For Ca2ZnN2, the bandgap is 1.6 eV.

The bandgap of LaMgZn2 is 0 eV, as it is metallic.

ZnPS3 possesses a bandgap of approximately 3.4 eV.

ZnCdSe2 has a 2.1 eV bandgap.

It takes 1.54 eV to lift an electron across the bandgap of Cd0.9482Zn0.0518Te.

Cu2ZnSnS0.92Se3.08 is a semiconductor whose bandgap is 1.19 eV.